Eg(GaSe0.7Te0.3) = 1.79 eV.

The band gap is 1.03 eV in Hg0.316Cd0.684Se, against 0.24 eV in Pb0.97Sn0.03Se.

Zinc aluminum selenide (ZnAl2Se4) is a wide-gap material whose band gap is approximately 3.5 eV.

Consider magnesium selenide, which has a band gap of 4.05 eV.

The band gap of NaInS0.5Se1.5 is approximately 2.48 eV.